What is the bandgap of Ta? It has none, as it is a metal.

TaSSe has a bandgap of 0 eV. It is a metal.

TaGe0.5Si1.5 is metallic, so its bandgap is 0 eV.

TaSi₂ is a metal, with no bandgap.

BaSrTa₂(NO₂)₂ exhibits a bandgap of approximately 1.95 eV.

TaAgSe₂O₇ is known to have a bandgap of 3.55 eV.

Ta₃Ir is a metallic conductor, and has no bandgap.

For CsTaN₂, E_g = 2.2 eV.

For SrTaO₂N, the bandgap is approximately 2.1 eV.

LiTaO₃ is a wide-gap material with a bandgap of 4.7 eV.